CuTa2O6 is known to have a band gap of about 2.4 eV. NaOsO3 is a narrow-gap material whose band gap is 0.1 eV. LuVO4 is known to have a band gap of around 3.8 eV. Bi2ZnOB2O6 is a wide-gap material with a band gap of approximately 3.03 eV. How wide is the band gap in C18H14N2O2S2? It's 2.46 eV. What is the band gap of CuWO4? It is about 2.3 eV.